| Material | Forbidden gap (eV) |
|---|---|
| Bi3Fe | 0 |
| bismuth chloride oxide (BiOCl) | 3.22 |
| Bi2ClIO2 | 1.86 |
| bismuth monoiodide | 0.14 |